Experimental results

As measured, Fe0.696Ni0.304 (Fm-3m) is found to have an elastic constant C12 of 84 GPa.
As measured, BeAl2O4 (Pnma) is found to have an elastic constant C12 of 128 GPa.
As measured, FeCO3 (R-3c, by Brillouin spectroscopy) is found to have an elastic constant C12 of 112 GPa.
ZrB2 (P6/mmm, 300 K) was studied experimentally, and its elastic constant C12 equals 56.9 GPa.
As measured, CuCl (F-43m, 300 K) is found to have an elastic constant C12 of 36.3 GPa.
As measured, GaN (P63mc, wurtzite, 303 K) is found to have an elastic constant C12 of 129.2 GPa.
KClO4 (Pnma) was studied experimentally, and its elastic constant C12 equals 17.9 GPa.
As measured, NaF (Fm-3m, 300 K) is found to have an elastic constant C12 of 21.05 GPa.
As measured, ZrSiO4 (I41/amd, 295 K) is found to have an elastic constant C12 of 68.1 GPa.
AgCl (Fm-3m, 20 K) was studied experimentally, and its elastic constant C12 equals 39.08 GPa.
As measured, MgZn2 (P63/mmc) is found to have an elastic constant C12 of 45.45 GPa.
BN (P63/mmc, 300 K) was studied experimentally, and its elastic constant C12 equals 169 GPa.
As measured, NaCl (Fm-3m, 4.2 K) is found to have an elastic constant C12 of 11.23 GPa.
As measured, MnSi (P213, B20 cubic, 6.5 K) is found to have an elastic constant C12 of 85 GPa.
As measured, FeF2 (P42/mnm, at 1.5 K) is found to have an elastic constant C12 of 98.7 GPa.
GaNi3 (Pm-3m) was studied experimentally, and its elastic constant C12 equals 123.2 GPa.
Mg2Si (Fm-3m) was studied experimentally, and its elastic constant C12 equals 22 GPa.
As measured, UO2 (Fm-3m) is found to have an elastic constant C12 of 118.7 GPa.
TiC (Fm-3m) was studied experimentally, and its elastic constant C12 equals 113 GPa.
ZnSb (Pbca, 300 K) was studied experimentally, and its elastic constant C12 equals 32.9 GPa.
Se (P3121) was studied experimentally, and its elastic constant C12 equals 6.6 GPa.
As measured, NaAl(SiO3)2 (C2/c) is found to have an elastic constant C12 of 94 GPa.
Zn (P63/mmc, 300 K) was studied experimentally, and its elastic constant C12 equals 36.4 GPa.
As measured, Mg0.8Li0.1Sc0.1SiO3 (Pbcn, 295 K) is found to have an elastic constant C12 of 76 GPa.
MoSi2 (I4/mmm) was studied experimentally, and its elastic constant C12 equals 104.2 GPa.
MgAl2O4 (Fd-3m, spinel) was studied experimentally, and its elastic constant C12 equals 155.4 GPa.
As measured, Fe0.311Ni0.689 (Fm-3m) is found to have an elastic constant C12 of 146 GPa.
Ho (P63/mmc, 295 K) was studied experimentally, and its elastic constant C12 equals 25.6 GPa.
As measured, CaMg(CO3)2 (R-3) is found to have an elastic constant C12 of 71 GPa.
As measured, Cu (Fm-3m, 300 K) is found to have an elastic constant C12 of 121.4 GPa.
As measured, Ag3Au (Fm-3m) is found to have an elastic constant C12 of 104.5 GPa.
ZrO2 (P21/c) was studied experimentally, and its elastic constant C12 equals 142 GPa.